Hg2TeBr3
Forbidden gap: 2.03 eV

Cs2HgGe3S8
Forbidden gap: 3.27 eV

Hg3NbF6
Forbidden gap: 0 eV

CaHg5
Forbidden gap: 0 eV